## SrLi2Nb2O7 (Cmcm): Rise of the ferroelectric ordering temperature (paraelectric Cmcm to the in-plane antiferroelectric, out-of-plane ferroelectric P21cn phase; about 217 K without Ca) per 1% of Sr replaced by Ca in Li2Sr1-xCaxNb2O7, for x from 0 to 0.2; positive means Ca raises the transition temperature
Lab-measured results
value: 6 K per % of Sr replaced by Ca